When CsLiZnS2 (I4/mmm) is measured, the unit cell is a = 4.092 Å, c = 13.974 Å.
Researchers measured LiEuGe2 (Pnma, 200 K) and found that its unit cell is a = 8.073 Å, b = 3.973 Å, c = 11.01 Å, 22.07 Å³ per atom.
Researchers measured VB (Cmcm, polycrystal) and found that its unit cell is a = 3.059 Å, b = 8.046 Å, c = 2.971 Å.
When MgGa2Co (P21/c) is measured, the unit cell is a = 5.151 Å, b = 7.257 Å, c = 8.026 Å.